| Compound | E_g (eV) |
|---|---|
| silver tungstate (Ag₂WO₄) | 3.21 |
| tungstic oxide (WO₃) | 2.7 |
| Pb₂WO₅ (C2/m) | 3.9 |
| xenon | 9.3 |
| YPtIn | 0 |
| YIn₃ | 0 |